BaMnSnS₄ has a band gap of approximately 1.9 eV. Another example is Ba2As1.25Sb0.75S5, with a band gap of about 1.82 eV. GaNb₄S₈ is a narrow-gap material. Its band gap is 0.13 eV. The conduction band of GdSF lies approximately 2.53 eV above its valence band. CdS (wurtzite) is a semiconductor whose band gap is 2.42 eV. For Ho₂S₃, the band gap is 2.58 eV.